Cu₆PS₅Br
Bandgap: 2.2 eV

CuAlBr₄
Bandgap: 4.39 eV

Cu
Bandgap: 0 eV

Cu2CdGeS3.2Se0.8
Bandgap: 1.88 eV

Cu₂FeSnS₄
Bandgap: 1.5 eV

Ba3In2O5Cu2S1.5Se0.5
Bandgap: 1.65 eV